Reported measurements

compound & method & unit cell \\
\hline
ZnO (P63mc, film) & experiment & a = 3.23 Å, c = 5.23 Å \\
Na2SrV4O12 (P4/nbm, powder) & experiment & a = 10.634 Å, c = 4.962 Å \\
Li2CaTa2O7 (Pna21, powder, pseudo-Ruddlesden-Popper n=2, polar orthorhombic, Pna21 setting) & experiment & a = 5.512 Å, b = 5.464 Å, c = 18.232 Å \\
PrRhAl4Si2 (P4/mmm, powder) & experiment & a = 4.21 Å, c = 8.068 Å \\
ZnH4N2 (I41/acd) & experiment & a = 9.979 Å, c = 19.644 Å, 8.73 Å³ per atom \\
LaH9CSe2NO10 (P-1, 293 K) & experiment & 10.72 Å³ per atom \\
C7H5NO5 (P-1, 120 K) & experiment & 9.91 Å³ per atom \\
Fe0.975Co0.025Ga3 (P42/mnm) & experiment & a = 6.265 Å, c = 6.555 Å \\
Ni(ReO4)2 (P-3, powder) & experiment & a = 5.67 Å \\
ZrBr3.10 (P63/mcm) & experiment & a = 6.74 Å, c = 6.305 Å \\
C7H15N2O4Re (Pccn, 297 K) & experiment & b = 13.734 Å \\
Co2B (I4/mcm) & experiment & a = 5.006 Å, c = 4.212 Å, 8.80 Å³ per atom \\
YCo5 (P6/mmm) & experiment & a = 4.935 Å, c = 3.964 Å \\
LiNbO3 (R3c, powder, rhombohedral ferroelectric, hexagonal setting) & experiment & a = 5.153 Å, c = 13.871 Å \\
Fe2CoGe (F-43m, polycrystal, 295 K) & experiment & a = 5.78 Å \\
CsAuF6 (R-3, powder) & experiment & a = 7.81 Å \\